BaGe3 has a band gap of 0 eV. It is a metal. BaCd2P2 has a band gap of around 1.46 eV. The valence and conduction bands of Ba3In2Cu2Se2O5 are separated by approximately 1.32 eV. BaZr0.999Bi0.001O3 possesses a band gap of 4.9 eV. Li2BaGeS4's band gap is 3.66 eV. BaCu2S2 possesses a band gap of approximately 2.3 eV.